Energy gap
- LiGaTe2: 2.31 eV
- TaPdTe5: 0 eV
- Ba2YGaTe5: 1.08 eV
- CsAgTeS3: 2.4 eV
- Bi2TeSe2: 0.25 eV
- ZnTe: 2.26 eV
- CrSiTe3: 0.4 eV
- Te3Cl2: 1.52 eV
- Mo6Te8: 0 eV
- NaScTe2: 1.2 eV